| composition | electron mass [mₑ], lab-measured |
|---|---|
| CdO (Fm-3m, at room temperature, from infrared reflectivity and Hall effect, on epitaxial films) | 0.21 |